| Compound | $E_g$ (eV) |
|---|---|
| copper thiogallate | 2.43 |
| Zn2InGaO5 | 3.23 |
| Ga2SnTa5 | 0 |
| CuAl0.5Ga0.5Se2 | 2.21 |
| zinc gallium telluride | 1.35 |
| Nb5Ga3 | 0 |